Measurements on Nb3CoS6 (P6322, powder) yield a unit cell of a = 5.749 Å, c = 11.886 Å.
By experiment, one obtains for LiBIr (Fddd) a unit cell of a = 6.116 Å, b = 9.154 Å, c = 10.466 Å, 12.21 Å³ per atom.
By experiment, one obtains for Ba2Cu7As6O24 (P-1) a unit cell of 12.82 Å³ per atom.
Measurements on Eu2VO4 (I4/mmm) yield a unit cell of a = 3.855 Å, c = 12.455 Å, 13.22 Å³ per atom.
Measurements on La2Pb4O7 (P-1, 293 K) yield a unit cell of 19.57 Å³ per atom.
Measurements on YN (Fm-3m) yield a unit cell of a = 4.877 Å, 14.50 Å³ per atom.
By experiment, one obtains for C6H8O5 (P2/c, 203 K) a unit cell of b = 3.647 Å.
Measurements on Ta2PdSe6 (C2/m, layered monoclinic, 100 K) yield a unit cell of a = 12.418 Å, b = 3.369 Å, c = 10.395 Å.
By experiment, one obtains for BaHI (P4/nmm) a unit cell of a = 4.716 Å, c = 7.752 Å, 28.73 Å³ per atom.
Measurements on Ti4WC5 (Fm-3m) yield a unit cell of a = 4.294 Å.
Measurements on KNaNbOF5 (Pna21, 153 K) yield a unit cell of a = 11.865 Å, b = 5.883 Å, c = 8.126 Å, 15.75 Å³ per atom.
Measurements on YZn (Pm-3m) yield a unit cell of a = 3.578 Å, 22.90 Å³ per atom.
Measurements on Na2CdS2O8 (C2/c, 294 K) yield a unit cell of 12.52 Å³ per atom.
Measurements on C5H10O3N2 (P212121, 295 K) yield a unit cell of a = 7.529 Å, b = 9.516 Å, c = 9.688 Å, 8.68 Å³ per atom.
By experiment, one obtains for Al (Fm-3m, fcc) a unit cell of a = 4.05 Å.
Measurements on Nb0.7Ta0.3S2 (R3m, 3-layer polytype) yield a unit cell of a = 3.334 Å, c = 17.89 Å.